The band gap is 1.32 eV for bismuth selenoiodide (BiSeI) and 2.47 eV for Cs3Bi0.4Sb1.6Br9.